The forbidden gap of Hf₃Co(CuS₄)₂ is around 0.22 eV. Hf0.3Ti0.7Se2 is a narrow-gap material. Its forbidden gap is approximately 0.1 eV.